Band gap
- CsPbBr1.8Cl1.2: 2.53 eV
- Ca3Cu2O4Cl2: 1.4 eV